Experimental results

C4H4N6O5 (P21/c, powder, 295 K) | experimental | bulk modulus 15 GPa
BP (F-43m, zinc blende) | experimental | bulk modulus 173 GPa
Mo (Im-3m, powder, bcc, 300 K) | experimental | bulk modulus 273 GPa
SiO2 (P43212) | experimental | bulk modulus 16.4 GPa